Some typical values of the gap are 3.55 eV for Cs2SnCl2.68Br3.32 and 3.59 eV for Cs2SnCl2.97Br3.03.